Mg₃Sb₂ exhibits a forbidden gap of about 0.82 eV.

For MgEr₂S₄, E_g = 2.38 eV.

MgTe is a wide-gap material with a forbidden gap of approximately 3.5 eV.

LiMgVO₄ has a forbidden gap of around 3.43 eV.